| Compound | Band-gap energy (eV) |
|---|---|
| Ge8Sb2Te11 | 0.58 |
| La2Te3 | 1.4 |
| LiGaTe2 | 2.31 |
| Pb0.93Sn0.07Te | 0.16 |
| Cu2Te | 1.04 |
| Ge30P16Te8 | 0.62 |
| AgAlTe2 | 2.27 |
| Ba2YInTe5 | 1.36 |
| TmTe | 0.3 |
| ZnCd4Te5 | 1.64 |